Values from experiment

Experiment gives LaCrGe3 (P63/mmc, hexagonal) a saturation moment per atom of 0.24 μB. Experiments find that USi3Ir (I4mm, along c, 2 K) has a saturation moment per atom of 0.13 μB. Experiment gives CeRuPO (P4/nmm, tetragonal ZrCuSiAs type, in the basal plane) a saturation moment per atom of 0.3 μB.